PbBi0.4Sb1.6Te4
Band gap: 0.16 eV

Bi2OS2
Band gap: 0.99 eV

PbBi2Nb2O9
Band gap: 2.88 eV

Bi2Te1.6S1.4
Band gap: 0.2 eV

Eu(MgBi)2
Band gap: 0.3 eV

GeSbBiTe4
Band gap: 0.2 eV

DyBi
Band gap: 0 eV

Cs3Bi2I6Cl3
Band gap: 2.07 eV

LiTa3(Bi2O7)2
Band gap: 3.5 eV

Bi6Fe2Ti3O18
Band gap: 2.5 eV